Ba₄Ge₃S₉Cl₂ possesses a bandgap of approximately 2.91 eV.

Ba₂YNbO₆ is characterized by a bandgap of 3.8 eV.

It takes approximately 3.3 eV to lift an electron across the bandgap of Ba₂CdTeO₆.

What is the bandgap of BaGeOS₂? It is about 4.43 eV.